AgPbSbS3
Energy gap: 1.5 eV

CsZnAgS2
Energy gap: 2.12 eV

CsAgCl2
Energy gap: 4.17 eV

Ag2HgSnS4
Energy gap: 1.38 eV

Ag8GeS6
Energy gap: 1.39 eV

Ag0.5In0.5ZnS2
Energy gap: 1.95 eV